Band gap
- CdTeO3: 3.9 eV
- La3GaS5O: 2.3 eV
- Sr2InO3CuSe: 1.88 eV
- Ba3ScInO5Cu2S2: 2.41 eV